Consider CsEuCl₃, which has a forbidden gap of 2.91 eV.

How wide is the forbidden gap in Y₂Cl₃? It's about 1.14 eV.

Cs₂SnCl₆ has a forbidden gap of 3.9 eV.

CsPbBr1.5Cl1.5 has a forbidden gap of approximately 2.72 eV.